Some typical values of the band gap are 1.2 eV for RbHfCuSe₃, 1.7 eV for RbHfCuS₃, 1.92 eV for Ba2Hf0.96Zr1.04S6, 0 eV for Pd₂HfIn, 1.02 eV for hafnium triselenide, 0 eV for HfRh₃, 0.49 eV for hafnium nickel tin (HfNiSn), 5.8 eV for hafnium(IV) oxide (HfO₂), 1.66 eV for HfS1.36Se0.64 and 0 eV for HfMo₂.